Table 9. Band-gap energy of some solids
Material	Eg (eV)
Tl4PbSe3	0.34
Tl2Au4S3	1.63